SnS1.2Se0.8
Band gap: 1.71 eV

SnZrSe3
Band gap: 1.07 eV